| Compound | $E_g$ (eV) |
|---|---|
| BiRhO3 | 1.3 |
| NaRhO2 | 1.8 |
| CuRh2Se4 | 0 |
| RhMo | 0 |